Energy gap
- LiNb0.11Ta0.89O3: 4.01 eV
- CoGa2O4: 3.55 eV
- CsTe2O6: 1.36 eV
- Bi2FeCrO6: 1.5 eV
- La3Ir3O11: 0.06 eV
- H4Pb3C4Br4O4: 3.71 eV
- GaCuO2 (Pna21): 1.47 eV
- Mg0.27Zn0.73O: 3.92 eV
- Sr2CaMoO6: 2.7 eV
- Ca3Fe2Cl2O5: 2.08 eV